Experiment gives ThO2 (Fm-3m) a highest zone-centre phonon of 465.7 cm⁻¹.